The valence and conduction bands of Pb0.975Na0.025Se0.5S0.25Te0.25 are separated by 0.28 eV. ZrTe₃ is a metallic conductor, and has no bandgap. The accepted value for the bandgap of HgIn₂Te₄ is approximately 0.86 eV. For Cs₂TeBr₆, Eg = 2.2 eV. Eg(Tl₂Hg₃Te₄) = 0.9 eV. Eg(Ba₂CdTeO₆) = 3.3 eV. Bi0.3Sb1.7Te3 (Eg = 0.2 eV) is a narrow-gap material. The conduction band of MnCdTe₂ lies around 2.1 eV above its valence band. Bi2Te2.1Se0.9 is a narrow-gap material. Its bandgap is 0.33 eV. Rh₂Te is a metal (Eg = 0 eV).